{"formula": "GaAgS2 (I-42d): Direct band gap slope dEg/dP under hydrostatic pressure, not biaxial strain; approximate, per GPa of compression, positive means the gap widens; linear from ambient pressure to 10.2 GPa, with no break at the chalcopyrite-to-monoclinic transition", "source": "measured", "value [10^-2 eV/GPa]": 4}